Task: give the experimental result for NbAs2 (C2/m, powder, monoclinic OsGe2-type, C2/m setting).
Answer: unit cell c = 7.82 Å

Q: What unit cell has been measured for PrO2 (Fm-3m, powder)?
A: a = 5.39 Å.

Q: What unit cell has been measured for Gd2S2O (P21/c, 293 K)?
A: a = 8.34 Å, b = 6.99 Å, c = 6.92 Å.

Q: What unit cell has been measured for InH14C4N2F5 (Ibam, 150 K)?
A: a = 9.32 Å, b = 11.39 Å, c = 8.4 Å, 8.6 Å³ per atom.

Task: give the experimental result for TlAgI2 (I4/mcm, 300 K).
Answer: unit cell a = 8.35 Å, c = 7.66 Å

Q: What unit cell has been measured for CuIr2S4 (Fd-3m, powder, cubic spinel, 300 K)?
A: a = 9.85 Å.

Task: give the experimental result for Nb4GaS8 (F-43m, 293 K).
Answer: unit cell a = 9.98 Å, 19.1 Å³ per atom

Task: give the experimental result for C7H8CdO9 (P1, 120 K).
Answer: unit cell 9.5 Å³ per atom

Q: What unit cell has been measured for ThFe3 (R-3m)?
A: a = 5.18 Å, c = 25.2 Å, 16.3 Å³ per atom.

Q: What unit cell has been measured for RbZn2BCl2O3 (R32, 293 K)?
A: a = 4.96 Å, c = 27.22 Å.

Q: What unit cell has been measured for CaCl2O2 (Ccce)?
A: a = 5.74 Å, b = 12.6 Å, c = 5.74 Å, 10.4 Å³ per atom.

Task: give the experimental result for ScGePt (Pnma).
Answer: unit cell a = 6.58 Å, b = 4.21 Å, c = 7.41 Å

Task: give the experimental result for Hg2IN (P63/mmc).
Answer: unit cell a = 6.73 Å, c = 11.45 Å

Q: What unit cell has been measured for P6H24N6O19 (R-3)?
A: a = 15.45 Å, c = 7.55 Å, 9.5 Å³ per atom.

Task: give the experimental result for NaTl (Fd-3m).
Answer: unit cell a = 7.46 Å, 26.0 Å³ per atom

Q: What unit cell has been measured for TlAsF6 (R-3, powder)?
A: c = 7.59 Å.

Q: What unit cell has been measured for BiIrSe (P213)?
A: a = 6.29 Å.

Task: give the experimental result for C11H5N3O4 (P-1, 295 K).
Answer: unit cell 11.5 Å³ per atom

Q: What unit cell has been measured for Na3Mg2P5O16 (P2/c)?
A: 12.7 Å³ per atom.

Q: What unit cell has been measured for TbAl2Pt5 (I4/mmm, polycrystal)?
A: a = 4.08 Å, c = 14.98 Å.

Task: give the experimental result for C48H26N20 (P-1, 200 K).
Answer: unit cell a = 6.89 Å, b = 10.62 Å, c = 14.45 Å

Task: give the experimental result for V2CdP4O14 (P-1).
Answer: unit cell 11.8 Å³ per atom

Task: give the experimental result for C4H3NO (P-1, 293 K).
Answer: unit cell 10.5 Å³ per atom

Task: give the experimental result for SrPt2Si2 (P4/nmm, 293 K).
Answer: unit cell a = 4.29 Å, c = 9.9 Å

Task: give the experimental result for BiSeBr (Pnma, film).
Answer: unit cell a = 8.21 Å, b = 4.11 Å, c = 10.44 Å

Q: What unit cell has been measured for ZnSnAs2 (I-42d)?
A: a = 5.85 Å, c = 11.7 Å.

Task: give the experimental result for RbScS2 (R-3m, 293 K).
Answer: unit cell a = 3.83 Å, c = 22.66 Å, 24.0 Å³ per atom

Task: give the experimental result for FeH4C2O6 (C2/c).
Answer: unit cell 10.0 Å³ per atom

Q: What unit cell has been measured for SnS (Pnma, orthorhombic layered)?
A: a = 3.98 Å, b = 4.33 Å, c = 11.18 Å.

Q: What unit cell has been measured for H5C5BrN2 (P21/c, 173 K)?
A: 11.4 Å³ per atom.

Q: What unit cell has been measured for HoBi2ClO4 (P4/mmm)?
A: a = 3.85 Å, c = 8.88 Å, 16.5 Å³ per atom.

Q: What unit cell has been measured for Ho5Pd2In4 (Pbam, polycrystal, 295 K)?
A: c = 3.61 Å.